Band gap
- BaCu₃GaS₄: 2.2 eV
- Ba₈Sn₄S₁₅: 2.31 eV
- barium triselenide: 1.6 eV
- Ba(CuSe)₂: 1.63 eV
- Ba₂TbBiO₆: 0.92 eV
- Ba₂Cr₄GeSe₁₀: 0.64 eV
- Ba₂TeO: 2.93 eV
- BaFe₄As₁₂: 0 eV
- Ag₂BaGeS₄: 2.12 eV
- BaPrCuS₃: 2.1 eV